| Material | Band gap (eV) |
|---|---|
| UPd₂In | 0 |
| UPtGa₅ | 0 |
| UMn₂ | 0 |
| URhIn₅ | 0 |